Cr2B5 is metallic, so its bandgap is 0 eV.

Mn3B4 is a metal ($E_g$ = 0 eV).

KBe2BO3F2 is an insulator with a bandgap of around 8.43 eV.

Li2Pt3B has a bandgap of 0 eV. It is a metal.

What is the bandgap of iron pyroborate? It is about 3.6 eV.

K3Ta3B2O12 possesses a bandgap of 4.0 eV.